Bandgap
- Cu3LiSn2O6: 2.2 eV
- Sr2Sb2S3O2: 2.44 eV
- Ti0.995Cu0.005O2: 3.17 eV
- CdMoTeO6: 3.59 eV
- CdSiO3: 5.1 eV
- PbSeO3: 3.17 eV